Reported measurements

According to lab measurements, BN (P63/mmc, nanostructure, 1 layer, in the basal plane, 295 K) has a thermal conductivity of the isotopically enriched crystal of 1009 W/(m K).
In the laboratory, Ge (Fd-3m, 300 K) shows a thermal conductivity of the isotopically enriched crystal of 68.7 W/(m K).